TaPdTe₅ is a metal ($E_g$ = 0 eV). K₃Ta₂AsS₁₁ possesses a band gap of about 2.21 eV. Another example is strontium tantalum oxynitride (SrTaO₂N), with a band gap of 2.1 eV. What is the band gap of tantalum heminitride? It has none, as it is a metal.